SrCsFe₄As₄ is a metallic conductor, and has no band gap.

Iron diarsenide (FeAs₂) possesses a band gap of about 0.2 eV.

Ga2.25As0.75Se2.25 (Eg = 1.7 eV) is a semiconductor.

The band gap in RhAsS amounts to approximately 1.2 eV.

Cs₃BAs₂ is a semiconductor with a band gap of 1.8 eV.

Na0.2K0.8AsSe2 (Eg = 2.07 eV) is a semiconductor.

For BaZn₂As₂, Eg = 0.23 eV.

With a band gap of 0.5 eV, platinum diarsenide (PtAs₂) is a semiconductor.

Cobalt diarsenide (Eg = 0.35 eV) is a narrow-gap material.

What is the band gap of Tl₂Sn(AsS₃)₂? It is about 1.68 eV.